How wide is the band gap in KPb₂Br₅? It's around 4.12 eV. For KHgAs, Eg = 0.14 eV.